Band gap
- cadmium metatitanate (CdTiO3): 2.8 eV
- Cd0.95Be0.05Te: 1.64 eV